Measured properties

Bi2MoO6 (Pca21, film, gamma-Bi2MoO6 (Aurivillius), optical transmittance) | measured | band gap 2.9 eV
CsCuCe2S6 (Immm, powder, diffuse reflectance, 295 K) | measured | band gap 2.0 eV
BiTeI (P3m1, trigonal layered ambient-pressure phase, infrared reflectivity and transmission, 300 K) | measured | band gap 0.4 eV
ZrNiSn (F-43m, half-Heusler, optical reflectivity with Kramers-Kronig analysis) | measured | band gap 0.5 eV
ZnO2 (Pa-3, nanostructure, optical measurement) | measured | band gap 4.5 eV
Al0.85Ga0.15As0.56Sb0.44 (F-43m, photocurrent spectrum) | measured | band gap 1.6 eV
Bi2Pd(SeO3)4 (P21/c, powder, diffuse reflectance absorption edge) | measured | band gap 2.1 eV
PtSe2 (P-3m1, monolayer, 1T monolayer, scanning tunneling spectroscopy, 8.5 K) | measured | band gap 1.9 eV